Experimental results

| composition | Debye temperature [K], experimental |
|---|---|
| TiPbO3 (P4mm, polycrystal, calorimetric) | 337 |
| URhIn5 (P4/mmm, tetragonal HoCoGa5-type, calorimetric) | 165 |
| CrSb2 (Pnnm, calorimetric) | 291 |
| OsB2 (Pmmn, orthorhombic OsB2 type, calorimetric) | 539 |